Band gap
- Pb5Ge3O11: 3.2 eV
- SnPbO3: 2.8 eV
- PbTe: 0.31 eV
- Pb2WO5 (C2/m): 3.9 eV